CsHf0.5W1.5O6 has a band gap of around 3.5 eV. Si4Al2O2N6 exhibits a band gap of about 6.2 eV. The band gap in europium(III) oxide amounts to 4.3 eV. With a band gap of 2.5 eV, iron chromite is a semiconductor. How wide is the band gap in SrSi2O2N2? It's approximately 5.88 eV. Take the band gap of In2O3(ZnO)3 to be 2.6 eV.